Reported measurements

| formula | birefringence, measured |
|---|---|
| Mn2SiO4 (Pnma, at 589 nm) | 0.042 |
| Ba2H3NO6 (P-62m, at 589.6 nm) | 0.08 |
| Al0.8In0.2N (P63mc, at 413 nm, optically positive) | 0.068 |
| SiC (R3m, 39-layer polytype, at 584 nm) | 0.041 |